Laboratory data

formula	value (experimental) [eV]
C (P6/mmm, film, 1 layer): Effective binding energy of hydrogen (deuterium, 6.9e13 per cm2, left from growth) in monolayer graphene on 200 nm SiO2 on Si, from thermal effusion with an assumed attempt frequency of 1e13 per s. Positive is the energy needed to release the hydrogen. It includes kinetic barriers from the substrate, and the binding site was not identified	2.15
Te (P3121): Formation energy of one charged Te vacancy in trigonal tellurium (positive means energy is needed to create it), deduced from NMR spin-lattice relaxation by mobile charged vacancies above 450 K	0.66
KF (Fm-3m): Photon energy at the peak of the F' optical absorption band in KF (an F vacancy holding two electrons, net charge -1); an absolute energy within the host's gap, not a shift	1.77
AlSb (F-43m, film): Bowing parameter of the E1+Delta1 interband transition (a higher critical point, not the fundamental gap) in Al(1-x)In(x)Sb, from layers with In fraction x = 0.45 to 1. It is the coefficient of x*(1-x); in the usual convention a positive value puts the energy below the straight line between AlSb and InSb	0.723